Ca2Cu6P5 has no gap: it is a metal. It takes approximately 1.7 eV to lift an electron across the gap of Eu2CuO4.